Laboratory data

CoO (P63mc, powder) | measured | unit cell a = 3.244 Å, c = 5.203 Å
Fe4CoSiB2 (I4/mcm) | measured | unit cell a = 5.533 Å, c = 10.269 Å
MgSiO3 (Pbca) | measured | unit cell a = 5.18 Å, b = 18.225 Å, c = 8.813 Å, 10.40 Å³ per atom
TlPO4 (Cmcm) | measured | unit cell a = 5.395 Å, b = 8.01 Å, c = 7.071 Å, 12.73 Å³ per atom